| compound | Sommerfeld coefficient [mJ/(mol K²)], experimental |
|---|---|
| CrB2 (P6/mmm, at a low temperature, from the heat capacity, on a single crystal) | 13 |
| SrRu2As2 (I4/mmm, below 8 K, from the heat capacity, on a polycrystal) | 4.1 |
| Ga (C2/c, at a low temperature, from the heat capacity, on a sample frozen from supercooled liquid) | 1.53 |
| Ba(FeSb3)4 (Im-3, by relaxation calorimetry, on a polycrystal) | 115 |
| LaB6 (Pm-3m) | 2.6 |
| UPt2Si2 (P4/nmm, roughly) | 32 |
| La3Pd4Ge4 (Immm, below 5 K, by relaxation calorimetry, on a polycrystal) | 27 |
| LaCu3Ru4O12 (Im-3, at a low temperature, from the specific heat, on a polycrystal) | 137.6 |
| CaNi2 (Fd-3m, by relaxation calorimetry, on a single crystal) | 18 |
| YCu2 (Imma, from 1.5 to 300 K, from the heat capacity, on a polycrystal) | 8.2 |
| Mn5SiC (Cmc21, from 5 to 21 K, from the heat capacity, on a polycrystal) | 83.13 |
| CaRh2P2 (I4/mmm, by heat capacity, on single crystals) | 10.7 |
| Ga4Fe3 (C2/m, at low temperatures, from the heat capacity, on single crystals) | 25.6 |
| USi3 (Pm-3m) | 14 |